YZnAsO has a 1.9 eV band gap.

CsHgYSe3 (E_g = 2.54 eV) is a semiconductor.

CFe2Si2Y2 is a metal, with no band gap.

YAl3(BO3)4 (E_g = 7.5 eV) is an insulator.

Take the band gap of Y3Fe5O12 to be 2.8 eV.

The band gap of YPtIn is 0 eV, as it is metallic.